WSe2 (P63/mmc, at K, at about 30 K, by angle-resolved photoemission, on a single crystal) by measurement -> spin orbit splitting 0.49 eV